Values from experiment

formula, source, unit cell
BiSe (P-3m1), measured, "a = 4.15 Å, c = 22.84 Å"
Zn0.77Co0.23O (P63mc), measured, "a = 3.253 Å, c = 5.204 Å"
C42H40F4N4S2 (P-1), measured, "a = 7.103 Å, b = 8.077 Å, c = 17.592 Å"
"WC (P-6m2, 300 K)", measured, "a = 2.906 Å, c = 2.838 Å, 10.38 Å³ per atom"
"C6H2F3 (C2/c, 110 K)", measured, 10.71 Å³ per atom
"C4H8NO4S (P-1, 295 K)", measured, 9.32 Å³ per atom
U2Rh2Sn (P4/mbm), measured, a = 7.529 Å
"BaEuTi2O6 (Pm-3m, 300 K)", measured, a = 3.954 Å